Consider Mg3Sb1.5Bi0.5, which has a band gap of about 0.28 eV. Ba5In4Bi5 has a band gap of 0 eV. It is a metal. LaBi2ClO4 is known to have a band gap of approximately 2.79 eV. BiBr0.5I0.5 has a 0.1 eV band gap. For Bi6Tl3, the band gap is zero. What is the band gap of Bi3Te? It has none, as it is a metal. For Bi3O4Cl, Eg = 2.8 eV. KBiFe2O5 possesses a band gap of 1.6 eV. For TlBiS2, the band gap is around 0.4 eV. For Sr2F2Bi0.667S2, Eg = 1.85 eV.